The band gap of K2Mg0.5Zn2.5Se4 is approximately 3.06 eV.

$E_g$(KBr) = 7.4 eV.

KCl has a wider band gap (8.5 eV) than K₂ZnSe₂ (3.4 eV).

KLaTiO₄ is a wide-gap material whose band gap is approximately 4.09 eV.

The accepted value for the band gap of KNiF₃ is 6.2 eV.

K₃Rb₃Zn₄Sn₃Se₁₃ is a semiconductor whose band gap is 2.6 eV.

Consider NaK₃Sn₃Se₈, which has a band gap of 2.2 eV.

The conduction band of K₂Ag₂SnS₄ lies 2.66 eV above its valence band.

KCu₄S₃ has no band gap: it is a metal.